Take the bandgap of Mg2Ge0.4Si0.6 to be 0.75 eV. Eg(SrGeOS₂) = 3.9 eV. GeIrTi is a metal, with no bandgap. The conduction band of CuInGeSe₄ lies around 1.26 eV above its valence band. GeSbBiTe₄ (Eg = 0.2 eV) is a narrow-gap material. The accepted value for the bandgap of Pb0.88Ge0.12Se is about 0.28 eV.